AgCNO is a wide-gap material. Its gap is approximately 4.0 eV. Dibarium nitride is a metal ($E_g$ = 0 eV). For tantalum(III) nitride, the gap is zero. Na₂H₃C₃N₃O₄ is an insulator. Its gap is 5.06 eV. How wide is the gap in cuprous nitride (Cu₃N)? It's 1.75 eV. Hg(CNO)₂ is known to have a gap of approximately 4.4 eV.